formula & method & value [Ge fraction of the Al sites] \\
\hline
AlCr2C (P63/mmc): Approximate fraction of Al replaced by Ge in Cr2AlC at which the c-axis thermal expansion (25-800 degC), rising with Ge content, equals the in-plane expansion & experiment & 0.25 \\